| Compound | E_g (eV) |
|---|---|
| CuFe₂Ge₂ | 0 |
| Hf₃Fe(CuS₄)₂ | 0.22 |
| Bi₃Fe | 0 |
| iron thiogermanate | 1.36 |